ScV0.6P0.4O4
Band gap: 3.2 eV

TiOCl
Band gap: 1.8 eV

YTiO3
Band gap: 1.0 eV

Gd2O3
Band gap: 5.3 eV

C4H10N2O4
Band gap: 5.1 eV

NaBiO3
Band gap: 2.6 eV